cesium nonachlorodibismuthate (Cs3Bi2Cl9)
Energy gap: 3.28 eV

Ti3Bi
Energy gap: 0 eV

ZnBi12O20
Energy gap: 2.69 eV

MgBi2O6
Energy gap: 1.8 eV

Cs2BiAgBr6
Energy gap: 2.19 eV

BiZn2VO6
Energy gap: 2.4 eV